Measured properties

| composition | value [A^3 per cell of two formula units], measured |
|---|---|
| Te2Mo (P21/m, powder): Room-temperature cell volume of MoTe2 in the trigonal prismatic 2H form (2 formula units), against 301.86 A^3 for 4 formula units of the P21/m form in the same study; the change to 2H shrinks the volume per formula unit by about 0.7% | 149.82 |